NaAsS₂ is known to have a gap of about 2.23 eV.

What is the gap of IrAs₂? It is 1.0 eV.

The accepted value for the gap of Ba2As1.25Bi0.75Se5 is 1.37 eV.

Going from FeAsS to GaAs0.4P0.6, the gap rises from 0.78 eV to 2.1 eV.

The gap of BaFe₄As₁₂ is 0 eV, as it is metallic.